Reported measurements

- Zr2Fe (I4/mcm, polycrystal, 1073 K): Solubility limit of Mn in Zr2Fe at 1073 K, with Mn replacing Fe, as a percentage of all atoms (how far the Zr2Fe homogeneity range extends into the Fe-Mn-Zr system): value (experimental) 6 at.% Mn